Measured properties

## U2Ni2Sn (P4/mbm, for U)
Measured results
ordered moment: 1.05 μB

## SrCo1.5Ni0.5As2 (I4/mmm, for Co, 2 K)
Measured results
ordered moment: 0.094 μB

## Mn3Ga (I4/mmm, powder, for Mn)
Measured results
ordered moment: 2 μB

## Mn3O4 (I41/amd, give or take 0.1, for Mn²⁺ on the tetrahedral site, the largest, at 10 K, by neutron diffraction, on a powder of the natural mineral, for Mn)
Measured results
ordered moment: 4.2 μB

## Mn3Ge (P63/mmc, hexagonal, breathing kagome, for Mn, 10 K)
Measured results
ordered moment: 2.2 μB

## ErRuSi (Pnma, powder, orthorhombic, for Er, 1.6 K)
Measured results
ordered moment: 5.9 μB

## CoF2 (P42/mnm, powder, rutile, for Co)
Measured results
ordered moment: 2.57 μB

## Fe2.78GeTe2 (P63/mmc, for Fe, 2 K)
Measured results
ordered moment: 1.08 μB

## TbAlCu (P-62m, for Tb, 2 K)
Measured results
ordered moment: 7.7 μB

## YbAs (Fm-3m, for Yb)
Measured results
ordered moment: 0.85 μB

## EuO0.96 (Fm-3m, film, 6.2 nm, for Eu, 5 K)
Measured results
ordered moment: 7.08 μB

## SrMnO3 (Pm-3m, for Mn, 77 K)
Measured results
ordered moment: 2.6 μB

## NdFeSi2 (Cmcm, for Nd, 4.2 K)
Measured results
ordered moment: 2.52 μB

## NaCr(SiO3)2 (C2/c, for Cr)
Measured results
ordered moment: 2.3 μB

## Er(MnSi)2 (I4/mmm, powder, for Mn, 1.8 K)
Measured results
ordered moment: 2.3 μB

## HoFe9Mo3 (I4/mmm, for Fe, 6 K)
Measured results
ordered moment: 0.5 μB